BaTi4O9
Band gap: 3.7 eV

Ba0.999Eu0.001ClI
Band gap: 6.26 eV